Values from experiment

## NiO (Fm-3m): Lattice constant (a = c) of unstrained bulk NiO, the zero-strain reference for (001) films under biaxial tension on MgO
Measured results
value: 4.178 A

## C22H14 (P-1, powder): Lattice constant c (longest axis) of pentacene at 9.07 GPa hydrostatic pressure, down from 14.615 A at ambient pressure
Measured results
value: 13.585 A

## CuGeO3 (Pmma, powder, 78 K): Mn-O bond length to the two apical O(1) atoms for Mn on the Cu site of CuGeO3 with 1.5% Mn, by EXAFS at 78 K; shorter than the host's apical Cu-O(1) distance of 2.78 A
Measured results
value: 2.38 A

## Ni (Fm-3m, powder, 298 K): Cubic lattice constant of fcc Ni compressed to 368 GPa at 298 K (down from an ambient volume of 10.9376 A^3/atom; still fcc)
Measured results
value: 2.9521 A

## FeSe2 (Pnnm): Lattice constant c (Pnnm) under 46 GPa at room temperature (3.5859 A at ambient pressure)
Measured results
value: 3.3185 A

## Mn4Al11 (P-1): Distance between neighbouring M1 metal sites (each 36% Cr, 64% Mn) in Mn4Al11 with 43.5% of the Mn replaced by Cr (Mn2.26Cr1.74Al11). The source quotes 3.188 A from earlier work for undoped Mn4Al11
Measured results
value: 3.216 A

## AlF3 (R-3c, powder, 295 K): Hexagonal lattice constant a when compressed to 39.1 GPa (4.9295 Å at zero pressure)
Measured results
value: 4.239 A

## Ba(NiAs)2 (I4/mmm, 192 K): Lattice constant a (the value itself, not a change) of tetragonal I4/mmm BaNi2As2 under a hydrostatic pressure of 0.21 GPa at 192 K
Measured results
value: 4.1275 A

## NaAlSi (P4/nmm, powder, 295 K): Lattice constant c under a pressure of 2.2 GPa at room temperature (absolute value; down from 7.40 Å at 0.25 GPa)
Measured results
value: 7.25 A

## Zn2V2O7 (C2/m, powder, 295 K): Lattice constant a of the C2/m (beta) phase under a hydrostatic pressure of 1.08 GPa at room temperature (absolute value, cell with monoclinic angle 106.1 degrees)
Measured results
value: 6.652 A

## Ce (Fm-3m): Lattice constant a of orthorhombic Cmcm (alpha-uranium type) alpha'-Ce at 7.5 GPa and room temperature
Measured results
value: 3.0143 A

## ZrO2 (Fm-3m): Lattice constant b of ZrO2 in the monoclinic P21/c structure at room temperature (the length itself, not a difference). The matching four-formula-unit fluorite cell has an edge of 5.09 A when high-temperature data are extrapolated to 0 K
Measured results
value: 5.21 A

## Hf(MnSn)6 (P6/mmm, powder, 2 K): Lattice constant a (the value itself, not a change) at 2 K in the magnetically ordered state, a nearly antiferromagnetic helix with Mn planes stacked close to + + - - along c
Measured results
value: 5.427 A

## GeO2 (P3221): Lattice constant c of quartz-type GeO2 under 5.57 GPa of hydrostatic pressure (not biaxial strain), down from 5.6477 A at ambient pressure
Measured results
value: 5.548 A

## BaCoSO (Cmcm, powder, 3.5 K): Length of the magnetic cell along the Cmcm a axis (twice the lattice constant a) at 3.5 K in the antiferromagnetic state with propagation vector (1/2,0,0)
Measured results
value: 7.9477 A

## MnO2 (Pnma): Lattice constant a of MnO2 in the rutile structure (pyrolusite, P42/mnm) at room conditions; the corresponding short axis across the chains in Pnma ramsdellite from the same specimen is longer, 4.5131 A
Measured results
value: 4.403 A

## CaMoO4 (I41/a): Lattice constant a of scheelite CaMoO4 under a hydrostatic pressure of 2.49 GPa, down from 5.222 A at ambient pressure
Measured results
value: 5.1801 A

## Al5Mo (P321): Lattice constant a of the hexagonal high-temperature form of MoAl5 (WAl5 type, 2 formula units per cell; reported in P63, also described in P6322)
Measured results
value: 4.912 A

## AgAlS2 (I-42d): Lattice constant a (hexagonal axes, one formula unit per cell) of the trigonal P3m1 phase AgAlS2-II, formed from chalcopyrite (I-42d) AgAlS2 at 25 kbar and 300 °C
Measured results
value: 3.5 A